CaGe3
Bandgap: 0 eV

Nb5Ge3
Bandgap: 0 eV